Take the band gap of TlGaSnSe₄ to be 1.95 eV.

Take the band gap of CsTl0.84Cl3 to be 2.5 eV.